Values from experiment

According to lab measurements, Mn2CoGa (F-43m, at 2 K, by magnetometry, on a single crystal) has a net moment of 2.05 μB per formula unit.